| Compound | $E_g$ (eV) |
|---|---|
| Sn3Se5S | 1.41 |
| Cu1.96Zn0.99Ge0.28Si0.74Se4 | 1.86 |